Some typical values of the energy gap are 4.43 eV for barium molybdate (BaMoO4), 3.77 eV for barium metaniobate, 3.8 eV for barium monosulfide (BaS), 1.3 eV for barium disilicide (BaSi2), 3.97 eV for Sr0.98Ba0.02SnO3, 5.59 eV for Ba3Y4O9, 1.96 eV for BaHf0.64Zr0.36S3, 3.66 eV for Li2BaGeS4, 2.49 eV for Cu2BaGeS4 and 0.35 eV for BaGa2Sb2.